| Crystal | Gap (eV) |
|---|---|
| GdPdBi | 0.08 |
| NaBi3O4Cl2 | 3.04 |
| BiGaTeO6 | 3.49 |
| Bi4Cl3IO4 | 2.24 |
| Bi2TeO5 | 3.21 |
| LuBi | 0 |